formula & method & Young's modulus [GPa] \\
\hline
CoSb3 (Im-3) & experiment & 148 \\
MgB2 (P6/mmm, ceramic) & experiment & 273.5 \\